Values from experiment

In the laboratory, ScRh3B (Pm-3m, polycrystal) shows a Vickers hardness of 9.9 GPa.
In the laboratory, MgSb2(H4O3)6 (P3) shows a Vickers hardness of 0.588 GPa.
According to lab measurements, PtSb2 (Pa-3) has a Vickers hardness of 7.5 GPa.
In the laboratory, B13N2 (R-3m, polycrystal, load 1 N) shows a Vickers hardness of 41 GPa.
According to lab measurements, Al(MnB)2 (Cmmm, polycrystal, load 1.96 N) has a Vickers hardness of 7.2 GPa.
According to lab measurements, SrPrCuS3 (Pnma, polycrystal) has a Vickers hardness of 3.3 GPa.
According to lab measurements, Cu3AsS4 (Pmn21, load 0.98 N) has a Vickers hardness of 2.79 GPa.
In the laboratory, MnCo2Si (Fm-3m) shows a Vickers hardness of 7.9 GPa.
According to lab measurements, BiTe (P-3m1, load 0.147 N) has a Vickers hardness of 0.667 GPa.
In the laboratory, Fe0.99Ni0.01P1.00 (Pnma, load 0.196 N) shows a Vickers hardness of 4.59 GPa.
In the laboratory, Ti4AlN3 (P63/mmc, polycrystal) shows a Vickers hardness of 2.5 GPa.
According to lab measurements, CoS2 (Pa-3) has a Vickers hardness of 10.7 GPa.
According to lab measurements, Pb0.01Bi0.49Sb1.5Te3 (R-3m, 99.76% dense, load 49.03 N) has a Vickers hardness of 0.79 GPa.
In the laboratory, Tl8.4Pb1.2Gd0.4Te6 (I4/m, load 0.2 N) shows a Vickers hardness of 1.2 GPa.
According to lab measurements, LaHo2NbO7 (Cmcm, 96.8% dense) has a Vickers hardness of 8.9 GPa.
In the laboratory, Tl4PbTe3 (I4/mcm, polycrystal, load 0.2 N) shows a Vickers hardness of 1.12 GPa.